For Ba2Cd2Cu2S5, E_g = 2.21 eV. Consider Rb2Sn2S8, which has a band gap of around 2.16 eV. Ag2MnSnS4 has a band gap of about 2.0 eV. The accepted value for the band gap of ZnS0.5Te0.5 is 2.36 eV. Na2ZnSn2S6 is known to have a band gap of approximately 2.71 eV. Nb3S4 has no band gap: it is a metal. The band gap in HfS1.81Te0.19 amounts to approximately 0.88 eV. Take the band gap of Ag2HgSnS4 to be 1.38 eV. Take the band gap of Tl3PS4 to be 2.2 eV. For CuAgZnSnS4, the band gap is around 1.4 eV.